The band gap is 2.24 eV in Bi4Cl3IO4, against 0.2 eV in Bi2Te1.6S1.4.

The conduction band of Bi4B2O9 lies around 3.02 eV above its valence band.

How wide is the band gap in SrFBiS2? It's 1.07 eV.